The bandgap is 0 eV for ThPd2B2C, 0 eV for ThNi2B2C, 0 eV for Ir2Th, 0 eV for Sn3Th, 0 eV for ThPt2 and 0 eV for AgTh2.